The bandgap is 3.6 eV for NaSbO3 and 0.34 eV for Li2IrO3.